Sr2ScO3F
Band gap: 5.38 eV

LaS0.254Se0.746F
Band gap: 2.28 eV

RbCdCO3F
Band gap: 5.35 eV

K2SbF2Cl3
Band gap: 4.01 eV

K3WO3F3
Band gap: 4.3 eV

BaTeH2(OF2)2
Band gap: 5.9 eV

silver difluoride
Band gap: 2.2 eV

Ba2InO3F
Band gap: 4.28 eV

NdSF
Band gap: 2.6 eV

magnesium fluoride
Band gap: 12.2 eV